BaCrO4 has an energy gap of about 2.63 eV.

What is the energy gap of CeCrB4? It has none, as it is a metal.

CrO3 is a semiconductor with an energy gap of 2.0 eV.

IrCr3 is a metallic conductor, and has no energy gap.